Experimental results

Task: give the experimental result for CaPdAl (Pbcm).
Answer: unit cell a = 5.75 Å, b = 7.79 Å, c = 5.62 Å

Task: give the experimental result for C5H5ON3 (P-1, 122 K).
Answer: unit cell 9.6 Å³ per atom

Q: What unit cell has been measured for V2WO6 (P42/mnm, powder, 295 K)?
A: a = 4.63 Å.

Q: What unit cell has been measured for Rb2LiGaF6 (R-3m)?
A: a = 5.86 Å, c = 28.56 Å, 14.2 Å³ per atom.

Q: What unit cell has been measured for NdMnAsO (P4/nmm, powder, tetragonal ZrCuSiAs type)?
A: c = 8.88 Å.

Task: give the experimental result for SrTlPS4 (Pnma, 293 K).
Answer: unit cell a = 12.3 Å, b = 6.6 Å, c = 8.8 Å, 25.5 Å³ per atom

Q: What unit cell has been measured for KGeAuS3 (P21/c)?
A: 25.2 Å³ per atom.

Task: give the experimental result for DyMnO3 (Pnma, orthorhombic distorted perovskite, Pbnm setting).
Answer: unit cell a = 5.28 Å, b = 5.83 Å, c = 7.38 Å

Task: give the experimental result for Ag8SiS6 (Pna21, powder, 298 K).
Answer: unit cell a = 15.06 Å, b = 7.44 Å, c = 10.54 Å

Task: give the experimental result for Sr5NbN5 (Pbcm).
Answer: unit cell a = 6.47 Å, b = 17.93 Å, c = 7.3 Å, 19.2 Å³ per atom

Task: give the experimental result for Mg1.06Fe5.94O9 (C2/m, doped, monoclinic C2/m, 300 K).
Answer: unit cell a = 9.69 Å, b = 2.89 Å, c = 11.44 Å

Q: What unit cell has been measured for C10H8Br2N2Pb (C2/c, 293 K)?
A: 13.9 Å³ per atom.

Task: give the experimental result for Cs2PtF6 (P-3m1, powder, 298 K).
Answer: unit cell a = 6.22 Å, c = 5.02 Å

Q: What unit cell has been measured for Dy2FeAl4Ge2 (I4/mmm, polycrystal)?
A: c = 19.55 Å.

Q: What unit cell has been measured for BiFe0.9Cr0.1O3 (R3c, nanostructure)?
A: a = 5.54 Å, c = 13.88 Å.

Task: give the experimental result for Ti3Al2NiN (Fd-3m).
Answer: unit cell a = 11.37 Å, 13.1 Å³ per atom

Q: What unit cell has been measured for Ti1.017Al1.911Fe0.072 (I41/amd)?
A: a = 3.97 Å, c = 24.31 Å.

Task: give the experimental result for Na2P2PbO7 (P-1).
Answer: unit cell 13.5 Å³ per atom

Task: give the experimental result for RbInS2 (C2/c).
Answer: unit cell 29.3 Å³ per atom

Task: give the experimental result for Na2Ti3O7 (P21/m).
Answer: unit cell 12.2 Å³ per atom

Q: What unit cell has been measured for Gd3Co (Pnma)?
A: a = 7.05 Å, b = 9.54 Å, c = 6.32 Å, 26.6 Å³ per atom.

Q: What unit cell has been measured for Na4CoAuO5 (P21/m)?
A: 13.0 Å³ per atom.

Task: give the experimental result for NaNbSe2 (P63/mmc).
Answer: unit cell a = 3.48 Å, c = 15.37 Å, 20.1 Å³ per atom

Task: give the experimental result for Fe3Al (Fm-3m).
Answer: unit cell a = 5.79 Å